Li0.031Ni0.969O is a wide-gap material with a bandgap of 3.84 eV. Another example is Li2MgSnSe4, with a bandgap of about 2.62 eV.